{"formula": "Al2CoO4 (Fd-3m, powder, 1373 K): Regular-solution parameter W of the excess Gibbs energy of mixing of CoAl2O4 and MnAl2O4 at 1100 °C, where G_excess = W x(1-x) per mole of Co1-xMnxAl2O4, fitted across the whole range of Mn in place of Co. Negative means that mixing is more favourable than in an ideal solution", "source": "lab-measured", "value [J/mol]": -7490}